For SrZn2P2, the band gap is 1.7 eV. Zn0.12Mn0.88Ga2Se4 has a 2.65 eV band gap. SrZnSnS4 is a semiconductor. Its band gap is about 2.83 eV. BaZnSnSe4 has a band gap of 1.88 eV.